compound	electronic permittivity (experimental)
EuO (Fm-3m)	4.5
SiC (P63mc, film, 4H polytype, in the basal plane)	6.61
Ga2O3 (C2/m, beta (monoclinic), along c)	3.562
Fe2O3 (R-3c, in the basal plane)	7
Ga2O3 (R-3c, film, alpha (corundum, rhombohedral), in the basal plane, 300 K)	3.86
MgO (Fm-3m, rocksalt, 295 K)	2.95
SnP2S6 (R3, along c)	4.551
Al0.28In0.04Ga0.68N (P63mc, in the basal plane)	4.9